Table 6. Gap of some solids
Material	E_g (eV)
Al2SiO5	9.4
Ba0.928Ca0.072Si2	1.17
Ag2CdSiS4	2.56
CrSiTe3	0.4
Na8Si46	0
CePt2Si2	0